Table 8. Band gap of some solids
Material	E_g (eV)
trinickel phosphide (Ni3P)	0
UNiGa	0
UNi2In	0
EuNiGe3	0